What is the band gap of SmSF? It is around 2.53 eV. LiSrAlF6 has a wider band gap (10.4 eV) than LaF3 (9.7 eV). GaF3 is characterized by a band gap of about 9.8 eV.